The band gap in InBO₃ amounts to approximately 5.3 eV. CoIn₈Y₂ is metallic, so its band gap is 0 eV.